Measured properties

According to lab measurements, TlCdF3 (Pm-3m) has an elastic constant C44 of 17.7 GPa.
In the laboratory, BaF2 (Fm-3m, 298 K) shows an elastic constant C44 of 25.67 GPa.
According to lab measurements, CsCdF3 (Pm-3m) has an elastic constant C44 of 25 GPa.
According to lab measurements, BaF2 (Fm-3m, 300 K) has an elastic constant C44 of 25.35 GPa.
In the laboratory, Ta (Im-3m, 298 K) shows an elastic constant C44 of 82.47 GPa.
According to lab measurements, Nb0.91Mo0.09 (Im-3m, 4.2 K) has an elastic constant C44 of 30.1 GPa.
In the laboratory, MgO (Fm-3m, 300 K) shows an elastic constant C44 of 155.8 GPa.
According to lab measurements, AgBr (Fm-3m, 300 K) has an elastic constant C44 of 7.2 GPa.
In the laboratory, RbMnF3 (Pm-3m, at 300 K, by continuous-wave ultrasonic transmission) shows an elastic constant C44 of 31.9 GPa.
According to lab measurements, NaClO3 (P213, 77 K) has an elastic constant C44 of 13.2 GPa.
According to lab measurements, Co (Fm-3m, 298 K) has an elastic constant C44 of 92 GPa.
According to lab measurements, MoTe2 (P63/mmc) has an elastic constant C44 of 25 GPa.
In the laboratory, Ba (Im-3m, 300 K) shows an elastic constant C44 of 9.5 GPa.
In the laboratory, ZnO (P63mc, 300 K) shows an elastic constant C44 of 42.47 GPa.
In the laboratory, Fe0.2245Ni0.7755 (Fm-3m, 4 K) shows an elastic constant C44 of 127.7 GPa.
According to lab measurements, CoPt3 (Pm-3m, L12 ordered (Cu3Au type), 300 K) has an elastic constant C44 of 102 GPa.